KPb2Br5
Band gap: 4.12 eV

K3Cu3Th2S7
Band gap: 2.49 eV